Table 9. Band gap of some solids
Material	$E_g$ (eV)
CdTl2Se4	0.84
cadmium phosphorus triselenide (Cd2P2Se6)	2.28
CeMg	0
cerium(III) vanadate (CeVO4)	1.8